Laboratory data

composition	unit cell (experimental)
SmIO (P4/nmm)	a = 4.008 Å, c = 9.192 Å